What is the gap of Ti2AlC? It has none, as it is a metal. The conduction band of C8H6Cl2N2 lies 3.8 eV above its valence band. Take the gap of AgCNO to be 4.0 eV. Ta4AlC3 is a metallic conductor, and has no gap. It takes 4.4 eV to lift an electron across the gap of Hg(CNO)2. What is the gap of ditungsten carbide? It has none, as it is a metal. Nb6C5 is metallic, so its gap is 0 eV. C8H22N2O20's gap is around 4.01 eV. Boron carbide (B4C)'s gap is around 2.09 eV. The valence and conduction bands of SiC (α) are separated by about 3.0 eV.